Table 9. Bandgap of some solids
Material	E_g (eV)
NaSbSe2	1.3
SnS1.88Se0.12	2.01
YSeBO2	3.45
Sn2P2Se6	1.73
Li2ZnSnSe4	2.0
Ga0.2In1.8Se3	1.98